YIn₃ has no band gap: it is a metal. For Os₂Y, the band gap is zero.